Reported measurements

AlSb (F-43m): Thermal ionisation energy of the dilute Se donor in AlSb (Se normally sits on the Sb site, not Al), as depth below the conduction-band minimum, from the Hall effect | experimental | value 160 meV
GaSb (F-43m, film): Activation energy (approximate) of the shallow Si acceptor in GaSb, above the valence band edge. It is assigned to Si on the Sb site, not the Ga site: Si doping made the layers p-type | experimental | value 9 meV
SiC (F-43m, 6-layer polytype, film): Optical binding (ionisation) energy of the Ga acceptor in cubic 3C-SiC, i.e. its level above the valence-band maximum, at about 1e18 Ga per cm3, from N-Ga donor-acceptor pair luminescence | experimental | value 346 meV
SiC (R3m, 15-layer polytype): Approximate thermal ionisation energy of the Al acceptor (level above the valence band top) in lightly Al-doped 15R-SiC, from Hall measurements, lattice sites not resolved | experimental | value 240 meV
MnBi (P63/mmc, 5 K): Heisenberg exchange constant J2 in ferromagnetic MnBi between second Mn neighbours, within one Mn plane (6 neighbours, 4.283 A); H = sum over pairs of J Si.Sj, negative favours parallel spins | experimental | value -0.61 meV
CdTe (F-43m, film, 300 K): Band gap (first heavy-hole to first conduction subband) at 300 K of a (001) superlattice of 38.7 A HgTe wells (about 12 cation planes) and 43.3 A Cd-rich barriers (about 13 planes). The barriers are not pure CdTe but Hg(1-x)Cd(x)Te with mean x about 0.58 | experimental | value 235 meV
CdS (P63mc, film, 4.2 K): Downward shift of the near-band-edge photoluminescence energy when CdS changes from wurtzite to zinc blende, at 4.2 K (positive means lower in zinc blende) | experimental | value 101 meV
Cu2O (Pn-3m, film): Depth of the donor level below the conduction band in n-type In-doped Cu2O films (positive = below the band edge), from thermally activated conduction; lowest value of the reported range 620.2-713.8 meV; In content not given in the abstract | experimental | value 620.2 meV
Ba(MnAs)2 (I4/mmm, powder, 5 K): Exchange constant times Mn spin, S·J1, between nearest Mn neighbours within a plane, in the G-type antiferromagnetic state (Heisenberg energy J Si·Sj per pair; positive favours antiparallel spins) | experimental | value 40.5 meV
Bi2Se3 (R-3m, 20 K): Gap opened at the Dirac point of the (0001) topological surface state (not the bulk band gap) by carbon doping to nominal C0.06Bi2Se3, by ARPES at 20 K; undoped Bi2Se3 shows no gap there. The authors take the carbon to lie mainly in the van der Waals gap | experimental | value 43 meV
Si (Fd-3m): Depth of the second acceptor level (-/2-) of the Cd double acceptor below the conduction band edge in Cd-doped Si | experimental | value 450 meV